Values from experiment

In the laboratory, HfFeSi (Pnma, powder) shows a unit cell of a = 6.325 Å.
In the laboratory, SrRh2B2 (Fddd) shows a unit cell of a = 10.672 Å.
In the laboratory, AgIO4 (I41/a) shows a unit cell of a = 5.379 Å, c = 12.037 Å, 14.51 Å³ per atom.
In the laboratory, WS2 (P63/mmc, powder) shows a unit cell of a = 3.159 Å.
According to lab measurements, BaGa2 (P6/mmm, powder) has a unit cell of a = 4.432 Å, c = 5.082 Å.
In the laboratory, Rb1.5Dy2Cu2.5Se5 (Pnnm, 153 K) shows a unit cell of a = 16.12 Å, b = 16.292 Å, c = 4.061 Å.
According to lab measurements, NaInTe2 (I4/mcm) has a unit cell of a = 8.33 Å, c = 7.27 Å.
According to lab measurements, CoFeMnGa (F-43m, powder, 300 K) has a unit cell of a = 5.811 Å.